Energy gap
- Li2CoSnS4: 2.42 eV
- LiZnPS4: 3.38 eV